Experiment gives Mg(BeP)2 (P-3m1, powder) a unit cell of a = 3.65 Å, c = 6.222 Å. Experiment gives CuAgS (Pmc21, 120 K) a unit cell of a = 4.047 Å, b = 6.592 Å, c = 7.93 Å, 17.63 Å³ per atom. Experiments find that NdTlPd (P-62m) has a unit cell of a = 7.812 Å, c = 3.903 Å, 22.92 Å³ per atom. Experiments find that FeMnP0.75Si0.25 (P-62m, hexagonal Fe2P-type, 300 K) has a unit cell of a = 5.974 Å, c = 3.493 Å. Experiment gives Cu2H5C2SN5O5 (P21/c, 293 K) a unit cell of 9.69 Å³ per atom. Experiments find that Pd0.96Ir0.04 (Fm-3m, film) has a unit cell of a = 3.885 Å. Experiment gives LaSrVMoO6 (Pnma, powder, orthorhombic perovskite, 300 K) a unit cell of b = 7.865 Å, c = 5.589 Å. Experiments find that Cu2GeSe3 (Imm2, powder) has a unit cell of a = 3.954 Å, b = 11.863 Å.